Bandgap
- NdInO₃: 4.13 eV
- CuGa0.75In0.25Se2: 1.46 eV
- CuInS₂: 1.53 eV
- Ba3In2O5Cu2S0.5Se1.5: 1.44 eV
- Ca₅In₂Sb₆: 0.64 eV
- YPtIn: 0 eV